Laboratory data

- Al (Fm-3m): Fraction of Hg atoms on substitutional Al lattice sites (1 = all) in an Al single crystal implanted at 77 K to about 0.1 at.% Hg; the shortfall is attributed to Hg-vacancy complexes: value (measured) 0.55 fraction of Hg atoms